Consider Co(SiP)3, which has a band gap of approximately 1.46 eV.

The band gap of BaCoSO is 1.3 eV.

Mg2CoH5 has a band gap of around 2.0 eV.

Co2Ge has a band gap of 0 eV. It is a metal.